Consider Gd₂InSbO₇, which has a band gap of 2.9 eV. With a band gap of around 2.23 eV, Sm₄GaSbS₉ is a semiconductor. PtSb has no band gap: it is a metal. TlSbSe₂ is a semiconductor whose band gap is 0.82 eV.